As measured, CeAlGe (I41md, along a, 1.8 K) is found to have a saturation moment per atom of 0.2667 μB.
YbBi2IO4 (P4/mmm, powder, tetragonal P4/mmm, 0.4 K) was studied experimentally, and its saturation moment per atom equals 0.225 μB.